| Compound | Eg (eV) |
|---|---|
| LaTmS₃ | 1.6 |
| CsLa₂Ti₂NbO₁₀ | 3.85 |
| RbLaTa₂O₇ | 3.88 |
| LiLa₃SnS₇ | 2.4 |
| LaNiSn | 0 |
| LaGa₂ | 0 |